{"formula": "Ce(SiRu)2 (I4/mmm, 300 K): Fractional shortening of a per unit compressive uniaxial stress along [100], -(1/a)(da/dP), at 300 K (the compliance S11), from measured elastic constants; positive means a shortens under compression and lengthens under tension", "source": "measured", "value [1/Mbar]": 0.63}